Experimental results

Q: What unit cell has been measured for Rh17S15 (Pm-3m, powder, cubic miassite type)?
A: a = 9.909 Å.

Q: What unit cell has been measured for MoS2 (R3m)?
A: a = 3.16 Å, c = 18.33 Å, 17.61 Å³ per atom.

Q: What unit cell has been measured for BaSn (Cmcm)?
A: a = 5.31 Å, b = 12.485 Å, c = 4.65 Å.

Task: give the experimental result for Ta5Si3 (I4/mcm).
Answer: unit cell a = 6.517 Å, c = 11.873 Å, 15.76 Å³ per atom

Task: give the experimental result for C10H8Br2CdN2 (Pban, 293 K).
Answer: unit cell a = 11.786 Å, b = 12.528 Å, c = 3.91 Å, 12.55 Å³ per atom

Task: give the experimental result for HfPd2In (Fm-3m, polycrystal).
Answer: unit cell a = 6.534 Å

Task: give the experimental result for CsCoF4 (I-4c2, powder).
Answer: unit cell a = 12.478 Å, c = 12.971 Å

Q: What unit cell has been measured for SrLiH3 (Pm-3m, powder, 293 K)?
A: a = 3.836 Å.

Task: give the experimental result for EuFe2As1.7P0.3 (I4/mmm, 300 K).
Answer: unit cell a = 3.891 Å, c = 11.948 Å

Q: What unit cell has been measured for YFe2Si2 (I4/mmm, powder)?
A: a = 3.923 Å, c = 9.951 Å.

Q: What unit cell has been measured for MgFe2O4 (P4122)?
A: a = 5.831 Å, c = 8.222 Å, 9.98 Å³ per atom.

Task: give the experimental result for MnTe (F-43m).
Answer: unit cell a = 6.337 Å

Q: What unit cell has been measured for CdGa2Se4 (I-4)?
A: a = 5.743 Å, c = 10.73 Å, 25.28 Å³ per atom.

Q: What unit cell has been measured for Al0.969B0.031N (P63mc)?
A: c = 4.98 Å.

Task: give the experimental result for PtTe (R-3m, ZrCl-type rhombohedral, hexagonal setting, 200 K).
Answer: unit cell a = 3.961 Å, c = 19.815 Å

Q: What unit cell has been measured for La0.95Ca0.05GaO2.975 (Pnma, 93% dense)?
A: a = 5.485 Å, b = 7.766 Å, c = 5.518 Å.

Task: give the experimental result for Ba5Re3BrO15 (P63cm).
Answer: unit cell a = 10.967 Å, c = 7.79 Å, 16.90 Å³ per atom

Task: give the experimental result for Fe4Bi2O9 (Pbam).
Answer: unit cell a = 7.94 Å, b = 8.44 Å, c = 6.01 Å, 13.43 Å³ per atom

Q: What unit cell has been measured for UB2Os3 (P6/mmm)?
A: a = 5.523 Å, c = 2.976 Å, 13.10 Å³ per atom.

Q: What unit cell has been measured for Pt0.21Pd0.79 (Fm-3m, nanostructure)?
A: a = 3.9 Å.

Task: give the experimental result for Ta2V3.1Si0.9 (P63/mmc).
Answer: unit cell a = 5.009 Å, c = 8.258 Å

Task: give the experimental result for Ti2Co (Fd-3m, Ti2Ni type).
Answer: unit cell a = 11.287 Å

Q: What unit cell has been measured for Fe2BP3O12 (P63/m, 293 K)?
A: a = 8.035 Å, c = 7.416 Å, 11.52 Å³ per atom.

Task: give the experimental result for Mg4Zn7 (C2/m).
Answer: unit cell 17.24 Å³ per atom